Measured properties

According to lab measurements, Mg2Si (Fm-3m, polycrystal) has a Vickers hardness of 5.3 GPa.